Table 4. Band gap of some solids
Material	E_g (eV)
AgIn5Se8	1.1
AgMg3	0
AgTlTe2	0.6
Cs2AgTlCl6	1.96
AgRhO2	1.7
AgInSnSe4	0.94
silver(I) oxide (Ag2O)	1.2
silver bismuthate (AgBiO3)	0.87
K2Ag2GeSe4	2.0
AgLa3GeS7	2.5